Band gap
- Eu(ZnAs)₂: 1.12 eV
- HgEuSnS₄: 2.14 eV
- europium monosulfide (EuS): 1.65 eV
- BaTeH₂(OF₂)₂: 5.9 eV
- niobium dioxide fluoride (NbO₂F): 3.2 eV
- LaS0.513Se0.487F: 2.35 eV